UIrGe
Forbidden gap: 0 eV

Hg3Te2UCl6
Forbidden gap: 2.6 eV

UFe4P12
Forbidden gap: 0.05 eV

UAl2Si2
Forbidden gap: 0 eV

USi3
Forbidden gap: 0 eV

U3Ni3Sn4
Forbidden gap: 0 eV

UAsSe
Forbidden gap: 0 eV

UTl3
Forbidden gap: 0 eV

U3Sb4Rh3
Forbidden gap: 0 eV

U3Si2
Forbidden gap: 0 eV